$E_g$(Cs2AgBr2I) = 3.53 eV.

The valence and conduction bands of Cs2HgSe2(H2O)2 are separated by 2.4 eV.

The valence and conduction bands of CsBe2BO3F2 are separated by 8.23 eV.

With a gap of 1.78 eV, CsCdInTe3 is a semiconductor.

With a gap of approximately 4.03 eV, Cs2SnCl4.86Br1.14 is a wide-gap material.

For Cs4GeP4S12, $E_g$ = 3.1 eV.

Consider CsPbBr2.4Cl0.6, which has a gap of 2.41 eV.

CsInSn2S6 has a gap of around 2.47 eV.

CsLaGeS4 ($E_g$ = 3.6 eV) is a wide-gap material.

The gap of K2CsSb is 1.0 eV.